The band gap in In0.93Ga0.07As amounts to approximately 0.48 eV. The band gap of GaAs0.6P0.4 is 1.91 eV.